The accepted value for the band gap of KNiF3 is 6.2 eV.

It takes 1.1 eV to lift an electron across the band gap of BiNiO3.

MoNiP has a band gap of 0 eV. It is a metal.

Another example is NiMoO4 (C2/m), with a band gap of approximately 2.2 eV.

Another example is NiPSe3, with a band gap of 1.2 eV.

UNi2 is a metallic conductor, and has no band gap.